Measured properties

Ga (Cmce): Rise in gallium's electrical resistivity per atomic percent of irradiation-made Frenkel pairs (Ga vacancy plus Ga interstitial), ±0.5; positive means the resistivity increases | experimental | value 5.4 uOhm cm per at.% of Frenkel pairs